| Material | Band gap (eV) |
|---|---|
| ceric oxide (CeO₂) | 3.2 |
| Cs₂In₂Cl₆ | 3.0 |